Reported measurements

composition	unit cell (experimental)
Cs4Ga2Se5 (P-1)	36.44 Å³ per atom
LiNdP4O12 (C2/c)	12.70 Å³ per atom
LiAlC4H12 (P21/c, 100 K)	9.75 Å³ per atom
Ca4TiN4 (P-1)	15.77 Å³ per atom
Eu2SrBi2S4F4 (I4/mmm, powder, tetragonal Eu3Bi2S4F4 type, Eu/Sr mixed on 4e, 300 K)	a = 4.066 Å, c = 32.611 Å
Si(Bi3O5)4 (I23)	a = 10.104 Å
BaYCo2O5 (P4/mmm)	a = 3.891 Å, c = 7.499 Å, 12.61 Å³ per atom
PrBi2ClO4 (P4/mmm)	a = 3.918 Å, c = 9.002 Å, 17.28 Å³ per atom
Mn2ZnP2H2O9 (P21/c, 296 K)	10.78 Å³ per atom
Co1.73Fe1.27O4 (Fd-3m)	a = 8.286 Å
C26H28N4O2 (P21/c, 243 K)	b = 17.08 Å
KLuW2O8 (C2/c, 293 K)	12.78 Å³ per atom